Table 8. Forbidden gap of some solids
Material	$E_g$ (eV)
Rh2Te	0
Pr2TeO6	3.7
SnSe0.7Te0.3	0.64
PtTe	0
LiGa0.55In0.45Te2	1.84
bismuth telluride iodide (BiTeI)	0.38
AgIn5Te8 (alloy)	0.99
Ga2SeTe2	1.27
PbTe0.65Se0.35	0.3
TaPdTe5	0